Rb₂CdP₂Se₆
Band gap: 2.58 eV

GaTe0.65Se0.35
Band gap: 1.8 eV

Cu2GeS0.6Se2.4
Band gap: 1.07 eV

CuSe₂
Band gap: 0 eV

In1.2Ga0.8HgSe4
Band gap: 1.79 eV

SnS0.4Se1.6
Band gap: 1.41 eV

Sr₂ScO₃CuSe
Band gap: 2.95 eV

InSbSe₃
Band gap: 1.1 eV

BaTiSe₃
Band gap: 0.2 eV

Cu2ZnSn0.8Si0.2Se4
Band gap: 1.3 eV